For Mg3Sb2, the energy gap is 0.82 eV.

The energy gap of K6Sb12O18(SbS3)2 is 2.25 eV.

ZnSb (E_g = 0.56 eV) is a semiconductor.

The energy gap of Sb1.97Cr0.03Te3 is about 0.17 eV.

La4InSbS9 has an energy gap of 2.07 eV.

RbSb has an energy gap of approximately 0.88 eV.